| Crystal | E_g (eV) |
|---|---|
| IrSi3As3 | 1.2 |
| Nb2AsC | 0 |
| In3As2P | 0.7 |
| SrPd2As2 | 0 |
| K3Ta2AsS11 | 2.21 |
| zinc monoarsenide (ZnAs) | 0.9 |